For CsTl0.9Cl3, $E_g$ = 2.5 eV.

With a band gap of around 1.4 eV, thallium sesquioxide (Tl2O3) is a semiconductor.

Another example is TlTaS3, with a band gap of 0.78 eV.

The band gap of In0.75Tl0.25 is 0 eV, as it is metallic.

Bismuth titanate niobate is a wide-gap material whose band gap is 3.1 eV.

Consider CsTi0.5W1.5O6, which has a band gap of around 3.5 eV.

Lithium hexatitanate is characterized by a band gap of around 3.52 eV.

SrTiN2 is a semiconductor with a band gap of about 1.63 eV.

The band gap of OsTi is 0 eV, as it is metallic.

The conduction band of Ti0.993V0.007O2 lies 3.18 eV above its valence band.